| Crystal | $E_g$ (eV) |
|---|---|
| GaAs0.4P0.6 | 2.1 |
| As0.7P0.3 | 0.28 |
| KPAuSe₃ | 1.93 |
| ZnSiP₂ | 2.1 |
| MoNiP | 0 |
| KH₂PO₄ | 7.0 |